Consider CuIn₃Se₅, which has a band gap of 1.21 eV.

Consider Li₂Cd₃(SeO₃)₄, which has a band gap of 4.88 eV.